Band gap
- MnTa4S8: 0 eV
- YbMnO3: 1.35 eV
- Co2MnGe: 0 eV
- MnAs3H4S6N: 2.08 eV
- Zn0.25Mn0.75Ga2Se4: 2.52 eV
- Zn0.51Mn0.49Ga2Se4: 2.38 eV
- Li2MnSn3S8: 1.28 eV
- Cs4MnSb2Cl12: 2.98 eV
- Ca5MnPb3: 0 eV
- MnPS3: 3.0 eV